Table 8. Band gap of some solids
Material	E_g (eV)
YGeAu	0
Lu(FeGe)2	0
Cu2HgGeS4	1.6
Cu6Ge6O24H12	3.76